CsBr (E_g = 7.3 eV) is an insulator.

For CsPb2Cl0.93Br4.07, E_g = 3.88 eV.

CsBaAsS₄ exhibits a band gap of 2.91 eV.

The valence and conduction bands of Cs₅P₅Se₁₂ are separated by 2.17 eV.

The band gap of CsCuBr₃ is approximately 1.8 eV.

It takes around 4.5 eV to lift an electron across the band gap of CsIO₂F₂.

Cs2NaLa0.995Ce0.005Br6 has a band gap of 5.95 eV.

It takes 2.26 eV to lift an electron across the band gap of CsSnCl1.5Br1.5.

Cs₃ZnI₅ is known to have a band gap of 4.33 eV.

CsNbWO₆ (E_g = 3.5 eV) is a wide-gap material.